Trinickel phosphide is metallic, so its band gap is 0 eV.

For LuNiBC, the band gap is zero.

FeNi2Se4 is metallic, so its band gap is 0 eV.

The accepted value for the band gap of Sr2Ni0.8Zn0.2TeO6 is 3.76 eV.

What is the band gap of Ni(CN)2? It is 2.0 eV.

For NiZr, the band gap is zero.